Measured properties

[lab-measured] GaCuSe2 (I-42d, with the static permittivity taken from the literature, at 4.2 K, from the exciton's diamagnetic shift, on a single crystal): exciton binding = 0.0129 eV
[lab-measured] AgBr (Fm-3m, for the indirect exciton, at 2 K, from the exciton's diamagnetic shift): exciton binding = 0.032 eV